The band gap is 2.5 eV for germanium diselenide (GeSe2), 1.78 eV for CsInSn2Se6, 0.4 eV for palladium diselenide (PdSe2), 1.83 eV for Ag2BaSiSe4, 1.93 eV for Na2MnGe2Se6 and 1.9 eV for SnS1.6Se0.4.